| composition | value [muB per Cr ion], measured |
|---|---|
| Cr2S3 (R-3, powder, 5 K): Net spontaneous magnetisation per Cr ion at 5 K of Cr-rich (sulfur-deficient) Cr2S2.92, equivalent to about 0.055 excess Cr per Cr2S3 formula unit; the value itself, not a change from stoichiometric Cr2S3, and not the local Cr moment | 0.013 |